LaRh2 is a metal ($E_g$ = 0 eV).

For LaSO, the energy gap is 2.56 eV.

La(OH)SO4 is an insulator. Its energy gap is 5.18 eV.

How wide is the energy gap in lanthanum tungsten nitride? It's 1.2 eV.

LaPdBi is a narrow-gap material whose energy gap is about 0.05 eV.

What is the energy gap of LaPtSi? It has none, as it is a metal.